Forbidden gap
- CsI₃: 1.79 eV
- Tm(IO₃)₃: 4.1 eV
- Hg₃AsSe₄I: 2.13 eV
- La₃Ge₂S₈I: 3.1 eV